{"formula": "UGaNi (P-62m, of the U moments, at low temperature, for U)", "source": "experimental", "magnetic order": "antiferromagnetic"}
{"formula": "Mn3B4 (Immm, collinear, by neutron diffraction)", "source": "experimental", "magnetic order": "antiferromagnetic"}
{"formula": "U3Ni3Sn4 (I-43d, down to 0.2 K, by susceptibility, heat capacity and resistivity, on a single crystal)", "source": "experimental", "magnetic order": "none"}
{"formula": "EuAl2Ge2 (P-3m1, trigonal CaAl2Si2-type, 6 K)", "source": "experimental", "magnetic order": "antiferromagnetic"}
{"formula": "SrMnGe (P4/nmm)", "source": "experimental", "magnetic order": "antiferromagnetic"}
{"formula": "Ga3Pu (P63/mmc, by magnetic measurements, at low temperature)", "source": "experimental", "magnetic order": "antiferromagnetic"}
{"formula": "MnPb2O4 (P-421c, non-collinear)", "source": "experimental", "magnetic order": "antiferromagnetic"}
{"formula": "CePdZn (Pnma, from magnetic data, at low temperature)", "source": "experimental", "magnetic order": "antiferromagnetic"}